Another example is Rb2Ba(MoO4)2, with a gap of about 4.4 eV. For Sr2MgMoO6, E_g = 2.7 eV. MoAs2 has a gap of 0 eV. It is a metal. Mo7Ir3 has no gap: it is a metal. Another example is CsMoO3(IO3), with a gap of about 3.1 eV. MoB2 is metallic, so its gap is 0 eV. What is the gap of Mo6Te8? It has none, as it is a metal. Consider Fe2Mo3O8, which has a gap of 1.0 eV. E_g(NaBiMoWO8) = 3.24 eV. Mo5Si3 has a gap of 0 eV. It is a metal.